RbFe2As2 is a metal ($E_g$ = 0 eV).

FePS is characterized by a band gap of approximately 0.25 eV.

The band gap is 1.67 eV in CrFeO3, against 0.53 eV in TaFeSb.